The conduction band of CsHgNCl2O3 lies approximately 3.1 eV above its valence band.

LaHfO2N has a 3.35 eV gap.

For Ca6As1.01Sb0.99N2, Eg = 1.5 eV.

BaYSi4N7 exhibits a gap of around 4.9 eV.

What is the gap of ZnGeGaN3? It is approximately 3.03 eV.

How wide is the gap in Ga0.999Eu0.001N? It's around 3.39 eV.